Some typical values of the energy gap are 2.23 eV for RbBiGeS₄, 0 eV for Ni0.3333TiS2, 1.43 eV for CaFeOS, 0 eV for Nb₂₁S₈, 2.05 eV for RbZnAgS₂, 3.34 eV for K₁₀Zn₄Ge₄S₁₇, 2.89 eV for Na0.3K0.7Ag2PS4, 2.36 eV for K₂Sn₂S₅, 1.98 eV for Cu2ZnSn0.3Ge0.7S4 and 3.13 eV for Sr₂CdGe₂OS₆.